## Na0.54Ca0.46Mg0.46Ti0.54Si2O6 (C2/c)
Measured results
bulk modulus: 109 GPa

## Fe3P (I-4, 300 K)
Measured results
bulk modulus: 162 GPa

## SnSe (Pnma)
Measured results
bulk modulus: 31 GPa

## Pu (P21/m, at 18.4 K, by resonant ultrasound spectroscopy, on a polycrystal)
Measured results
bulk modulus: 72 GPa

## BaV2O6 (C222, powder)
Measured results
bulk modulus: 50 GPa

## Re3N (P-6m2, powder, hexagonal)
Measured results
bulk modulus: 395 GPa

## ZnFe2O4 (Fd-3m, powder, normal spinel)
Measured results
bulk modulus: 166 GPa

## Be (P63/mmc, hcp)
Measured results
bulk modulus: 112 GPa

## Nd2Zr2O7 (Fd-3m, powder)
Measured results
bulk modulus: 145 GPa

## Rh0.5Pd0.5 (Fm-3m, fcc solid solution, 300 K)
Measured results
bulk modulus: 223 GPa

## MgSiO3 (Pbca)
Measured results
bulk modulus: 103 GPa

## La4Ni3O10 (P21/c, powder, monoclinic trilayer Ruddlesden-Popper, 300 K)
Measured results
bulk modulus: 188 GPa

## InP (F-43m)
Measured results
bulk modulus: 71 GPa

## Sr2VO4 (I4/mmm, powder)
Measured results
bulk modulus: 135 GPa

## Pt (Fm-3m, 300 K)
Measured results
bulk modulus: 274 GPa

## CeB6 (Pm-3m, simple cubic hexaboride, 300 K)
Measured results
bulk modulus: 168 GPa